Table 6. Band gap of some solids
Material	$E_g$ (eV)
PbTe	0.31
Ba₂PbO₄	1.7
Rb₂PdC₂	2.77
La₇Pd₃	0